compound, source, superconducting temperature [K]
"Sn(Mo3S4)2 (R-3, by AC susceptibility, on a single crystal)", measured, 14
"La2Sb (I4/mmm, by magnetic susceptibility, on a polycrystal)", measured, 5.4
"TaC (Fm-3m, by magnetic susceptibility, on a powder)", measured, 10
"LaIrSi3 (I4mm, from the heat capacity's jump, on a polycrystal)", measured, 0.72